Consider Sr2FeGe2S6O, which has a band gap of about 2.24 eV. SrNb2O6 (E_g = 4.18 eV) is a wide-gap material.